Consider Ga0.2In0.8Sb, which has a forbidden gap of approximately 0.23 eV. The valence and conduction bands of Sb₄Cl₂O₅ are separated by about 3.4 eV.